Table 7. Forbidden gap of some solids
Material	$E_g$ (eV)
ScP	1.1
Ba3Sc2Ag2Se2O5	2.58